Take the band gap of zinc manganese oxide to be 1.7 eV.

Mg0.457Mn0.543SiN2 has a 3.6 eV band gap.

How wide is the band gap in manganese germanium nitride? It's 2.5 eV.

For manganese disulphide, $E_g$ = 2.0 eV.

Cu2MnGeS4 is a semiconductor. Its band gap is around 2.21 eV.

The band gap of Sm2Mn3Sb4S12 (1.5 eV) is narrower than that of SrMnGe2O6 (3.39 eV).

The band gap is 1.6 eV in Tl2Mn2O7, against 0.6 eV in Mn4Si7.

Manganese monosilicide has no band gap: it is a metal.